Measured properties

| compound | value [1], measured |
|---|---|
| Fe2O3 (R-3c, corundum type (alpha)): K', third-order Birch-Murnaghan with K0 = 199(8) GPa | 5.3 |
| HfB2 (P6/mmm, powder): Pressure derivative K0' = dK/dP of the bulk modulus of HfB2 at zero pressure, from a third-order Birch-Murnaghan fit (K0 = 282 GPa) to the hydrostatic cell volume against pressure up to 50 GPa (positive means the crystal stiffens under compression) | 3.38 |
| NaCl (Fm-3m, polycrystal, 300 K): Cell volume of rock-salt NaCl at 8.30 GPa and 300 K relative to that at ambient pressure, V/V0 (below 1 is contraction); pressure derived from simultaneously measured sound speeds and density | 0.8115 |
| BN (P63mc, powder, 295 K): Pressure derivative of the isothermal bulk modulus of wurtzite BN, dB0/dp, from the volume measured up to 66 GPa at room temperature and fitted together with B0 = 375 ± 9 GPa; positive means the crystal stiffens under compression (uncertainty ±0.7) | 4.9 |
| Cd(GaS2)2 (I-4, powder, 295 K): Pressure derivative dB/dP of the bulk modulus of the defect-chalcopyrite phase, from a Birch-Murnaghan fit with B0 = 64 GPa; positive means stiffening on compression (uncertainty 0.3; silicone oil medium, which later work thinks made B0 too high) | 4.1 |
| MgTi2O5 (Cmcm): Ratio of the linear compression of the 10.0 A axis (c in Cmcm) to that of the 3.7 A axis (a in Cmcm) under hydrostatic pressure up to 7.51 GPa; above 1 means the 10.0 A axis is softer | 2.02 |
| Cu (Fm-3m): Volume size factor of Zn dissolved in fcc Cu, (1/V)(dV/dx) in the dilute limit at room temperature, with x the Zn atomic fraction; positive means Zn expands the lattice (0.171% in volume per at.% Zn) | 0.171 |
| TiO2 (P42/mnm, in the basal plane): Approximate static relative permittivity of TiO2 in the anatase phase (instead of rutile), electric field perpendicular to the c axis; the value itself, not a difference, quoted to two figures | 45 |
| Pt (Fm-3m): Pressure derivative K' = dK/dP at zero pressure of fcc Pt's isothermal bulk modulus (positive: it stiffens as it is compressed), from a Vinet fit of the room-temperature volume against pressure to about 21 GPa, with K0 fixed at the measured 274.1 GPa and the cell volume V0 at 60.360 A^3; uncertainty 0.08 | 5.17 |
| GaAs (P63mc, nanostructure): Mode Grüneisen parameter (B0/ω)(dω/dP) of the TO phonon (near 270 cm-1) of wurtzite GaAs at ambient pressure and room temperature, with 488 nm excitation and the zinc-blende B0 = 74.66 GPa; positive means the mode stiffens under hydrostatic pressure; +/-0.05 | 1.11 |
| LaTiO3 (Pm-3m, film): Ratio c/a of out-of-plane to in-plane pseudocubic lattice parameter of a (001) LaTiO3 film under biaxial tension, coherent on NdScO3 (lattice mismatch +0.58% against the bulk in-plane 3.977 Å; positive is tensile) | 0.992 |
| CaO (Fm-3m, powder): Strain-polarizability parameter of rock-salt CaO, -dln(alpha)/dln(density), with alpha the Lorentz-Lorenz electronic polarizability from the refractive index measured at 600 nm under pressure up to 62 GPa (volume compression, not biaxial strain); positive means the polarizability falls on compression, and below 1 means the index still rises | 0.87 |
| SiO2 (P41212): Pressure derivative dK/dP of the bulk modulus of alpha-cristobalite, from hydrostatic compression up to about 1.6 GPa (positive means it stiffens under pressure) | 9 |
| SiO2 (P3221, 40 K): Smallest principal g factor of the unpaired electron of the E'4 centre (one hydrogen atom in an oxygen vacancy) in alpha-quartz at 40 K | 2.0005 |
| Nb3Sn (Pm-3n, polycrystal): Fraction of Ti dopant atoms that sit on the Sn site rather than the Nb site, in Nb3Sn with 1.3 to 1.7 at.% Ti (0 means all Ti is on the Nb site) | 0 |
| BaTiO3 (P4mm, polycrystal, 97.7% dense, 380 K): Peak relative permittivity (1 kHz) at the tetragonal-to-cubic Curie point of fine-grained BaTiO3 ceramic with 5% of the Ti replaced by Hf, down from 6113 (at 385 K) in the undoped ceramic made the same way | 3560 |
| Ag (Fm-3m): Volume size factor of Al in fcc Ag, (1/V)(dV/dx) in the dilute limit with x the Al atom fraction (negative: Al contracts the lattice) | -0.0918 |
| Te2Pd (P-3m1, powder): Pressure derivative of the bulk modulus, dB/dP at zero pressure (positive means stiffening), from a Birch-Murnaghan fit over 0 to 8 GPa at room temperature (methanol-ethanol medium, B0 = 62.9 GPa) | 6.7 |
| SiC (P63mc, 4-layer polytype, 295 K): longitudinal gauge factor (relative change of resistance per unit of tensile strain parallel to the current) of an n-type 4H-SiC epitaxial layer with 1e19 donors per cm3, in the wafer's plane, at room temperature | -24.3 |
| Ca3Ru2O7 (Cmc21, bilayer Ruddlesden-Popper, orthorhombic Bb2_1m): nu_ba = -eps_a/eps_b, in-plane, stress along b | 0.5 |
| Ti (P63/mmc, polycrystal): Approximate factor by which the shear and Young's moduli of polycrystalline Ti rise on changing from hcp to the omega phase (P6/mmm), omega divided by hcp, at ambient conditions; the bulk modulus stays about the same | 1.5 |
| PdTe2 (P-3m1): Axial ratio c/a at a pressure of 27 GPa, down from 1.27 at ambient pressure | 1.24 |
| KCl (Fm-3m): Isothermal Anderson-Grüneisen parameter of rock-salt KCl, delta_T = -B_T (d ln alpha_V / dP)_T, near zero pressure; positive means that pressure lowers the thermal expansion coefficient. Uncertainty 0.21. It is an average over temperature, fitted to published 1-bar measurements of bulk modulus and expansion against temperature through the thermodynamic identity, not measured under applied pressure | 5.92 |
| LiNbO3 (R3c): Mode Grüneisen parameter (-dln(frequency)/dln(volume)) of the E(TO) Raman mode near 236 cm-1 under hydrostatic pressure; positive means the frequency rises on compression | 0.24 |